Band gap
- EuErCuSe₃: 1.79 eV
- Er₃GaS₆: 3.08 eV
- Er₂Al₃Si₂: 0 eV
- erbium chromite: 3.28 eV
- ErMo₆S₈: 0 eV
- CsEuAsS₃: 2.0 eV
- EuIr₂Si₂: 0 eV
- Li₂EuGeS₄: 2.54 eV
- europium monosulfide (EuS): 1.65 eV
- EuZn₂Sb₂: 0.45 eV